GeSnS3
Bandgap: 2.23 eV

Bi2Te1.584S1.416
Bandgap: 0.2 eV

GeS0.79Se0.21
Bandgap: 1.49 eV

Ca2SnS4
Bandgap: 2.32 eV